Iron hemiboride has a band gap of 0 eV. It is a metal. LuFe2O4 exhibits a band gap of around 0.5 eV. Consider iron disilicide (FeSi2), which has a band gap of 0.85 eV. The band gap of CeFeGe3 is 0 eV, as it is metallic. LaFe0.5Mo0.5O3 has a 2.03 eV band gap. Iron(III) oxide has a 2.2 eV band gap. It takes 1.36 eV to lift an electron across the band gap of iron germanium sulfide (Fe2GeS4). Another example is Lu0.5Sc0.5FeO3, with a band gap of 1.75 eV. Y2FeC4 is a metal, with no band gap. Gadolinium sulfofluoride (GdSF)'s band gap is approximately 2.53 eV.